The conduction band of LaBS3 lies around 3.18 eV above its valence band.

GaS0.37Se0.63 is a semiconductor whose forbidden gap is 2.24 eV.

Going from Tl2Sn(AsS3)2 to MgY6Si2S14, the forbidden gap rises from 1.68 eV to 2.26 eV.

HgBi2S4 is characterized by a forbidden gap of about 1.41 eV.

Li4CdSn2S7 is a semiconductor with a forbidden gap of 2.59 eV.

Ba4Hf1.056Zr2.944S12 exhibits a forbidden gap of 1.88 eV.

KAgTeS3 is a semiconductor with a forbidden gap of 2.4 eV.

Cs2SnS14 exhibits a forbidden gap of around 2.44 eV.

Consider Li2EuGeS4, which has a forbidden gap of about 2.54 eV.